MnSe is known to have a band gap of around 2.5 eV.

BaMn2As2 is a semiconductor whose band gap is 0.86 eV.

MnO2 (β) has a 0.26 eV band gap.

For MnFeCoGe, the band gap is zero.

MnZnTe2 has a 2.0 eV band gap.

With a band gap of 5.18 eV, NaMnPO4 is an insulator.